Experimental results

composition & method & value [K] \\
\hline
MnInNi2 (Fm-3m, film, 39 nm): Curie temperature (onset of ferromagnetic order) of a 39 nm granular polycrystalline L21 Ni2MnIn film, close to the bulk value (no film orientation stated) & experiment & 318 \\
VO2 (P42/mnm, film, 40 nm): Lowest temperature measured, down to which rutile VO2-δ with oxygen vacancies (δ about 0.2) stays metallic with no gap opening; an upper bound on any metal-insulator transition, which lies at about 340 K in the pristine film & experiment & 1.8 \\
Na3Co2SbO6 (C2/m): Néel temperature of twin-free single crystals, below which the zero-field order is antiferromagnetic within the honeycomb planes, with zigzag-type wave vectors (±1/2, ±1/2, 0) & experiment & 6.6 \\
Ca(CoAs)2 (I4/mmm): Néel temperature (A-type antiferromagnetic order, moments along c) of Sn-flux-grown CaCo1.86As2, in which 7% of the Co sites are vacant; the value itself, not a shift & experiment & 52 \\
Sr2Mn3(SbO)2 (I4/mmm, powder): Néel temperature (about 300 K) of the Mn(2) sublattice, in the Mn2Sb2 layers of Sr2Mn3Sb2O2: G-type antiferromagnetic order, k = (0 0 0), with neighbouring spins antiparallel within a layer and moments along c & experiment & 300 \\
TiAu (Pmma, polycrystal): Antiferromagnetic Néel temperature under 0.42 GPa of nearly hydrostatic pressure (32.7 K at ambient pressure) & experiment & 32.9 \\
MnGaNiRu (F-43m, polycrystal): Ferromagnetic Curie temperature of NiFeMnGa, the end member with all the Ru of MnRuNiGa replaced by Fe (x = 1) & experiment & 326 \\
AlVFe2 (Fm-3m, polycrystal): Curie temperature (plus or minus 3 K) of the weak itinerant ferromagnetic order that appears in Al-deficient Fe2VAl0.95 (nominal), in which excess Fe and V atoms fill about 5% of the Al sites as Fe-on-Al and V-on-Al antisites; stoichiometric Fe2VAl is non-magnetic & experiment & 33 \\
Sr2MnGe2S6O (P-421m, powder): Curie-Weiss temperature from the susceptibility between 100 and 300 K; negative means that the net coupling between Mn spins is antiferromagnetic & experiment & -34.3 \\
Mn3Sn (P63/mmc): Néel temperature (inverse triangular antiferromagnetic order) of unsubstituted Mn3Sn, with no Fe & experiment & 420 \\
Mn3ZnC (Pm-3m, powder): Temperature below which ferromagnetic, Zn-deficient Mn3ZnC becomes a non-collinear ferrimagnet with an antiferromagnetic component (T_N) & experiment & 219 \\
Mn(BiTe2)2 (R-3m): Neel temperature (A-type antiferromagnetic order) of MnBi2Te4 with 37% of the Mn replaced by Pb, down from 23.0 K in the undoped crystal & experiment & 14.5 \\